| Crystal | $E_g$ (eV) |
|---|---|
| Ce₃Sn | 0 |
| LaCl₃ | 7.0 |
| CuCl | 3.4 |
| CsSnBr₂Cl | 2.1 |
| BaBiClO₂ | 3.71 |
| Cs2SnCl4.25Br1.75 | 3.77 |